Ba3Ta2Se9 is a semiconductor. Its band gap is about 1.6 eV. It takes approximately 3.88 eV to lift an electron across the band gap of RbLaTa2O7. For PbTa4O11, E_g = 3.8 eV. For LaTa3O9, the band gap is about 3.87 eV.